Y2Cl3 exhibits a bandgap of 1.14 eV. The bandgap of Y2I2C2 is 0 eV, as it is metallic. Xe ($E_g$ = 9.3 eV) is an insulator. For W3Re, the bandgap is zero.